Experimental results

| composition | unit cell, experimental |
|---|---|
| Bi12TiO20 (I23) | a = 10.175 Å |